How wide is the band gap in Bi₄B₂O₉? It's approximately 3.02 eV. YMoB₄ ($E_g$ = 0.28 eV) is a narrow-gap material. Uranium diboride is a metal, with no band gap. Ga0.997B0.003Se has a 1.96 eV band gap.